| Material | E_g (eV) |
|---|---|
| KAgCdS2 | 1.92 |
| K2Pb3C3O9F2 | 4.32 |
| KBiO3 | 2.04 |
| K2La2Ti3O10 | 3.6 |